The valence and conduction bands of barium monoaluminate (BaAl₂O₄) are separated by around 5.8 eV.

Take the band gap of Li₂BaGeSe₄ to be about 2.4 eV.

BaZrN₂ has a 1.97 eV band gap.

Ba₄SiSb₂Se₁₁'s band gap is approximately 1.43 eV.